Laboratory data

ZnCr2O4 (Fd-3m, powder, normal spinel, 298 K) by measurement -> unit cell a = 8.329 Å
GdCu0.33In1.67 (P63/mmc) by measurement -> unit cell a = 4.742 Å, c = 7.377 Å
HfAl1.24Zn1.76 (Pm-3m) by measurement -> unit cell a = 4.039 Å
Li3Pb (Fm-3m, 295 K) by measurement -> unit cell a = 6.687 Å
SnH13C6SN3 (Pna21, 100 K) by measurement -> unit cell a = 13.725 Å, b = 11.018 Å, c = 6.7 Å, 10.55 Å³ per atom
TlP5 (Pmc21) by measurement -> unit cell a = 6.465 Å, b = 6.925 Å, c = 12.118 Å, 22.60 Å³ per atom
C14H18Cl4MoN2 (C2/m, 293 K) by measurement -> unit cell 11.22 Å³ per atom
Sr2LuIrO6 (P21/c, powder, 4 K) by measurement -> unit cell b = 5.736 Å